Table 8. Band gap of some solids
Material	Eg (eV)
Ba3In2O5Cu2S1.5Se0.5	1.65
Lu2EuSe4	1.7
BaGa2SiSe6	2.88
CuSeTe	0
PbSe	0.27
KHgSbSe3	1.85
LiCu3TiSe4	1.86
Cu3PSe4	1.35
LaS1.86Se0.14	2.5
Cu2Se	1.2